CdCr2Se4 (Fd-3m, roughly, to a tetragonal structure, by x-ray diffraction, on a powder) by measurement -> transition pressure 10 GPa
BaCa(CO3)2 (P21/m, roughly, to the monoclinic Pm structure of post-barytocalcite, at room temperature, by x-ray diffraction under pressure, on natural single crystals and powder) by measurement -> transition pressure 5.5 GPa
LuVO4 (I41/amd, to the scheelite type, at room temperature, by x-ray diffraction, on a powder) by measurement -> transition pressure 8.9 GPa
ScVO4 (I41/amd, to the scheelite type, at room temperature, by x-ray diffraction, on a powder) by measurement -> transition pressure 8.7 GPa
HoPO4 (I41/amd, to a monoclinic phase, perhaps of the monazite type, at room temperature, by x-ray diffraction, on a single crystal) by measurement -> transition pressure 18.8 GPa
YCrO4 (I41/amd, to the scheelite type, at room temperature, by high-pressure x-ray diffraction, on a powder) by measurement -> transition pressure 4.2 GPa
TbVO4 (I41/amd, to a scheelite-type structure, at room temperature, by synchrotron x-ray diffraction, on a powder) by measurement -> transition pressure 6.4 GPa
Fe2O3 (R-3c, to a distorted perovskite, at room temperature, by x-ray diffraction, on a single crystal) by measurement -> transition pressure 54 GPa
NaFeF3 (Cmcm, roughly, to the Sb₂S₃ type, at room temperature, by x-ray diffraction, on a single crystal) by measurement -> transition pressure 22 GPa
Tb2O3 (C2/m, roughly, to the trigonal A-type phase, at room temperature, by x-ray diffraction under pressure, on a powder) by measurement -> transition pressure 12 GPa
ZnAu2C4N4 (P6422, roughly, to a phase with a 2×2×2 supercell) by measurement -> transition pressure 1.8 GPa
MnSe (Fm-3m, to a hexagonal phase, in part, at room temperature, by x-ray diffraction, on a polycrystal) by measurement -> transition pressure 12.2 GPa
BaH2 (Pnma, to the hexagonal Ni₂In type) by measurement -> transition pressure 1.6 GPa
CuMnO2 (C2/m, roughly, by x-ray diffraction, on a powder) by measurement -> transition pressure 10 GPa
Bi (R-3m, roughly, to monoclinic Bi-II, at room temperature) by measurement -> transition pressure 2.5 GPa
PbS (Fm-3m, to an orthorhombic phase, by x-ray diffraction, on a powder) by measurement -> transition pressure 2.5 GPa
CaSiSnO5 (C2/c, to a triclinic structure) by measurement -> transition pressure 4.95 GPa